{"formula": "CeIn5Ir (P4/mmm): Sn content x in CeIrIn5-xSnx (Sn replacing In) up to which no magnetic order is found down to about 0.4 K; this is the highest content studied, not a phase boundary, and Sn favours a paramagnetic Fermi liquid", "source": "experimental", "value [Sn atoms per formula unit]": 0.35}